LaRhP
Band gap: 0 eV

ZnP2 (P41212)
Band gap: 2.21 eV

K2Ce(PO4)2
Band gap: 2.46 eV

Ag6PS5Br
Band gap: 1.95 eV

Ni12P5
Band gap: 0 eV

Sn3PO5F
Band gap: 3.62 eV